| formula | value [GPa/GPa], experimental |
|---|---|
| WC (P-6m2, polycrystal): Pressure derivative of the isotropic shear modulus, dG/dP at zero pressure, from a finite-strain fit to ultrasonic data up to 14 GPa (positive: stiffens under compression) | 1.5 |
| HgSe (F-43m, 295 K): Hydrostatic pressure derivative dBs/dP of the adiabatic bulk modulus of zinc-blende HgSe at room temperature, below the 9.5 kbar transition (positive: stiffens under pressure) | 2.6 |
| TiB2 (P6/mmm, polycrystal, 295 K): Zero-pressure derivative dG/dP of the isotropic shear modulus under hydrostatic pressure up to 0.2 GPa at 295 K (positive: stiffens on compression; uncertainty 0.1) | 2.53 |
| SnO2 (P42/mnm): Hydrostatic pressure derivative of the elastic constant C66, dC66/dP, from data up to 1 GPa (positive: stiffens under compression) | 3.15 |
| NbN (P63/mmc, polycrystal, 99.5% dense): Pressure derivative of the shear modulus, dG/dP, of polycrystalline hexagonal ε-NbN at zero pressure, from a finite-strain fit of sound speeds to about 12 GPa (positive means stiffening; G0 = 200.5 GPa) | 1.67 |
| Pb (Fm-3m, 298 K): Pressure derivative of the isothermal bulk modulus, dB/dP at zero pressure and 298 K (positive: stiffens under hydrostatic compression), from a third-order Birch-Murnaghan fit to measured volumes | 5.7 |
| SnO2 (P42/mnm): Hydrostatic pressure derivative of the elastic constant C44, dC44/dP, from data up to 1 GPa (positive: stiffens under compression) | 0.88 |
| Hf (P63/mmc, 295 K): Pressure derivative dB/dP of the isothermal bulk modulus of hcp Hf at zero pressure and room temperature (B0 = 116.74 GPa), from a third-order Birch-Murnaghan fit to measured pressure-volume data of the hcp phase, which is stable to about 50 GPa (positive = stiffens under pressure) | 3.0423 |
| PbF2 (Fm-3m, 295 K): Pressure derivative dC44/dP of the elastic constant C44 of cubic PbF2, linear fit from ambient pressure to about 0.3 GPa at ambient temperature (positive: stiffens under compression) | 0.82 |
| Mg2SiO4 (Pnma): Zero-pressure slope with hydrostatic pressure of forsterite's elastic constant coupling the 10.20 A and 5.98 A axes (c23 in Pbnm, c12 in Pnma); positive means it rises | 2.94 |